Reported measurements

RbIrF6 (R-3, powder) by measurement -> unit cell a = 7.64 Å